Take the bandgap of BiOCl to be approximately 3.22 eV. The valence and conduction bands of Bi2ZnOB2O6 are separated by 3.03 eV. ZnBi2O6's bandgap is about 1.8 eV. For AgBiI4, the bandgap is about 1.72 eV.